LiInS2
Energy gap: 3.57 eV

TlS2
Energy gap: 1.4 eV

Ba3In2Cu2S2O5
Energy gap: 1.77 eV

Na8Pb2(Ge2S6)2
Energy gap: 2.43 eV

Cs2CdGe3S8
Energy gap: 3.38 eV

Bi2Te1.5S1.5
Energy gap: 0.2 eV

SmSF
Energy gap: 2.53 eV

CuCr2S4
Energy gap: 0 eV

Hf2Se3S
Energy gap: 1.35 eV

EuScCuS3
Energy gap: 1.63 eV